| Crystal | Band gap (eV) |
|---|---|
| NaSb | 0.82 |
| antimony selenobromide | 1.84 |
| TlSbP2Se6 | 1.68 |
| Si2Sb2Te5 | 0.62 |